Table 4. Band gap of some solids
Material	$E_g$ (eV)
Mg2SnS4	2.05
dimagnesium silicide (Mg2Si)	0.78
magnesium metal	0
MgEr2S4	2.38